K2Ce(PO4)2 is a semiconductor with a bandgap of 2.46 eV. K4Ce2Ta10O30 is a semiconductor with a bandgap of 2.3 eV. CeZn is a metallic conductor, and has no bandgap. For CeOs2, the bandgap is zero. CePd5Al2 is a metal (Eg = 0 eV). For CeRu3Si2, the bandgap is zero.